| Crystal | E_g (eV) |
|---|---|
| V₅Ge₃ | 0 |
| Pb0.94Ge0.06Se | 0.28 |
| GeBi₄Te₇ | 0.21 |
| Ge₃₈Sb₈I₈ | 1.16 |